Reported measurements

compound	value (measured) [Co fraction x of the Rh sites]
Ce(SiRh)2 (I4/mmm): Approximate Co fraction x in Ce(Rh1-xCox)2Si2 at which the antiferromagnetic order of CeRh2Si2 is lost and gives way to an intermediate-valence state; up to x = 0.125 the Néel temperature falls rapidly as Co replaces Rh	0.135